It takes around 0.1 eV to lift an electron across the band gap of zirconium(II) iodide. For Cs2SnI5.28Cl0.72, Eg = 1.38 eV. What is the band gap of holmium (Ho)? It has none, as it is a metal. The valence and conduction bands of diholmium trisulfide (Ho2S3) are separated by 2.58 eV. Holmium hexaboride (HoB6) is a metal, with no band gap. Eg(holmium orthoniobate) = 4.93 eV. HoFe0.5Cr0.5O3 has a 1.94 eV band gap. With a band gap of 1.52 eV, CuHgSCl is a semiconductor. In1.6Ga0.4HgSe4 is characterized by a band gap of 1.69 eV. Mercury thiogallate possesses a band gap of around 2.84 eV.